The band gap in trisilver arsenate amounts to approximately 1.55 eV.

What is the band gap of Ca2CdTeO6? It is about 3.9 eV.

Stannic oxide (SnO2) is a wide-gap material with a band gap of 3.6 eV.

Take the band gap of PbO (tetragonal) to be 1.9 eV.

It takes 3.25 eV to lift an electron across the band gap of CsBa2Nb3O10.

The band gap of La2O2SO4 is 5.3 eV.

Pr2TeO6 is known to have a band gap of around 3.7 eV.

The valence and conduction bands of Gd3Ga3Al2O12 are separated by about 5.96 eV.

The band gap of Pb2Se2O7 is about 3.49 eV.

The conduction band of K2Cd(SeO3)2 lies 4.77 eV above its valence band.